Laboratory data

composition, source, value [10^-2 pm per at.% Au]
"Pd (Fm-3m): Slope of the mean nearest-neighbour distance (Burgers vector, a/sqrt(2)) of fcc Pd with Au content, over 0 to 50 at.% Au (positive is expansion)", lab-measured, 13.32